{"formula": "Ba2CaB6O12 (R-3)", "source": "measured", "unit cell": "a = 7.165 Å, c = 17.68 Å, 12.48 Å³ per atom"}
{"formula": "CeAsO4 (P21/c)", "source": "measured", "unit cell": "b = 7.177 Å"}
{"formula": "Sr11Cd6Sb12 (C2/m)", "source": "measured", "unit cell": "32.08 Å³ per atom"}
{"formula": "Al2O3 (C2/m)", "source": "measured", "unit cell": "9.37 Å³ per atom"}